Ag2SnTe3
Band gap: 0.08 eV

silver metagermanate
Band gap: 1.8 eV

AgMo6S8
Band gap: 0 eV

Ag1.5Cu1.5PS4
Band gap: 2.37 eV